Band gap
- Li2SrSnS4: 3.1 eV
- LiLaSiS4: 3.71 eV
- Li5AlSe4: 3.65 eV
- Li2GeTeO6: 4.65 eV
- LiMgBi: 0.4 eV
- Li3GaN2: 4.15 eV
- Li3Sb (hexagonal): 1.0 eV
- Li2Mg2Ge2S6: 3.18 eV
- Li3CaMnN3: 1.19 eV
- LiFeP2O7: 2.58 eV